Strontium orthoplumbate has a 1.75 eV forbidden gap.

SrP₂ has a 1.3 eV forbidden gap.